Measured properties

- U(Al2Fe)4 (I4/mmm, for U): ordered moment (measured) 0.47 μB
- Cr3Te4 (C2/m, monoclinic, for Cr, 3 K): ordered moment (measured) 2.68 μB
- YVO3 (Pnma, distorted perovskite, below 71 K, for V): ordered moment (measured) 1.6 μB
- NdMnAsO (P4/nmm, powder, tetragonal ZrCuSiAs type, for Mn, 2 K): ordered moment (measured) 3.54 μB
- CeRhIn5 (P4/mmm, tetragonal HoCoGa5-type, for Ce): ordered moment (measured) 0.59 μB
- TbMn2Ge2 (I4/mmm, polycrystal, for Mn, 2 K): ordered moment (measured) 2.21 μB
- YNiO3 (P21/c, powder, monoclinic distorted perovskite, insulating state, for Ni): ordered moment (measured) 1.4 μB
- ErFeO3 (Pnma, powder, for Fe, 43 K): ordered moment (measured) 4.62 μB
- BaMn2As2 (I4/mmm, ThCr2Si2 type, for Mn): ordered moment (measured) 3.9 μB
- Cr2GaN (P63/mmc, powder, for Cr, 6 K): ordered moment (measured) 1.56 μB
- CrF2 (P21/c, give or take 0.2, at 1.9 K, by neutron diffraction, on a powder, for Cr): ordered moment (measured) 3.6 μB
- Cr2As (P4/nmm, for Cr): ordered moment (measured) 0.4 μB
- Gd2Mo2O7 (Fd-3m, powder, for Gd, 1.7 K): ordered moment (measured) 5.7 μB
- V2WO6 (P42/mnm, powder, for V): ordered moment (measured) 0.9 μB
- EuPt2 (Fd-3m, for Eu): ordered moment (measured) 7 μB
- Pb4Fe3O8Br (P4/mmm, powder, for Fe, 10 K): ordered moment (measured) 4.01 μB